Niobium-germanium is metallic, so its band gap is 0 eV.

Another example is Cu1.92Zn0.98Ge0.18Si0.85Se4, with a band gap of 1.95 eV.

The band gap of Cu1.97Zn0.98Ge0.09Si0.93Se4 is about 2.04 eV.

Indium digermanate (In2Ge2O7) ($E_g$ = 4.43 eV) is a wide-gap material.

Ge(BiTe2)2 is known to have a band gap of about 0.2 eV.

Er(FeGe)2 has a band gap of 0 eV. It is a metal.

UCo2Ge2 is a metal ($E_g$ = 0 eV).

GeFe2O4 has a 2.3 eV band gap.

YGe is metallic, so its band gap is 0 eV.

UIrGe is a metal, with no band gap.